Band gap
- Na4SnS4: 3.25 eV
- HfS1.81Te0.19: 0.88 eV
- SmSF: 2.53 eV
- SnS2: 2.2 eV
- LaS: 0 eV
- PbGa4S7: 3.08 eV